Table 2. Band gap of some solids
Material	$E_g$ (eV)
Ca2SnO4	5.05
Ca3B6Rh8	0
KCa2Nb3O10	3.5
CaTe	4.1
Ca3SiO	0.87
CaMg1.42Zn0.58N2	2.8
ScCuCa0.03O2	3.9
CaHg	0
Ca3Mn2O7	1.29
Ca0.95Mn0.05MoO4	3.76